| composition | value [meV], experimental |
|---|---|
| Si (Fd-3m): Ground-state ionization energy of the substitutional In acceptor in Si, i.e. its level above the valence-band top | 155 |
| ZnSe (F-43m, film): Approximate height above the valence band top of the acceptor level of dilute P in ZnSe, measured electrically and assigned to P on the Se site (not P on the Zn site) | 90 |
| BaSi2 (Pnma, film): Depth of the donor level below the conduction band edge in phosphorus-doped n-type BaSi2, taken as the thermal activation energy of the electron concentration (approximate; positive means inside the gap) | 80 |
| Na3Bi (P63/mmc, film, 5 K): Depth below the Dirac point (positive = below, approximate) of the tunnelling resonance caused by Na vacancies on the (001) surface of Na3Bi, at about 6.6e12 vacancies per cm2. These are vacancies on the surface Na(2) site, not on the 9-fold Na(1) site in the bulk | 35 |
| GaCuSe2 (I-42d): Activation energy of the acceptor level tentatively ascribed to the Ga vacancy, measured upward from the valence-band maximum (approximate) | 80 |
| SiC (F-43m, 3-layer polytype): Valley-orbit splitting of the isolated nitrogen donor in 3C-SiC (dilute limit): energy of the 1s(E) level above the 1s(A) ground state, positive meaning 1s(E) is shallower | 8.34 |
| TePb (Fm-3m): Depth of the vanadium donor level below the conduction-band bottom of PbTe (approximate; positive means below the band edge, inside the gap), in crystals with up to 0.26 at.% V | 20 |
| WSe2 (P63/mmc, film, 1 layer, 295 K): Redshift (positive = lower energy) of the room-temperature photoluminescence peak (optical gap) of monolayer WSe2 doped with 1.1% V on W sites, from 1.65 eV in the undoped monolayer | 80 |
| Co3(SnS)2 (R-3m): Energy of the middle of three resolved electronic bound states at a single sulfur vacancy in the top layer of the S-terminated (0001) cleavage surface, relative to the Fermi level (negative is below it, occupied). This is an electronic level, not a formation energy | -300 |
| GaN (F-43m, film): Ionization energy of the shallow Mg acceptor in Mg-doped zinc-blende GaN, i.e. the acceptor level's height above the valence band maximum (positive = inside the gap), at dilute doping | 230 |
| SiC (R3m, 15-layer polytype, 77 K): Ga acceptor ionization energy (level above the valence-band top) in 15R-SiC, for the deepest of the three cubic-like Si sites; dilute Ga, about 1e18 cm-3; +/-7 meV | 320 |
| PbS (Fm-3m, 300 K): Energy width of the Tl resonant impurity band in Tl-doped PbS at 300 K, from the Tl-induced infrared absorption; upper end of the reported range of 10 to 20 meV | 20 |